Cs3(Sb0.43Bi0.57)2Br9 and Hg4BiS2Cl5 have band gaps of 2.11 and 2.52 eV, respectively.

The conduction band of NaBiMo1.5W0.5O8 lies 3.13 eV above its valence band.

Bi3Te has a band gap of 0 eV. It is a metal.

For GdPdBi, the band gap is about 0.08 eV.

Hg3Bi2S2Cl8 is a wide-gap material whose band gap is 3.26 eV.

It takes 2.47 eV to lift an electron across the band gap of lead bismuth oxybromide.

Sr2F2Bi0.667S2 is a semiconductor with a band gap of about 1.85 eV.

Bismuth zirconate is a semiconductor. Its band gap is 2.27 eV.

Lithium bismuthide is a semiconductor. Its band gap is 0.7 eV.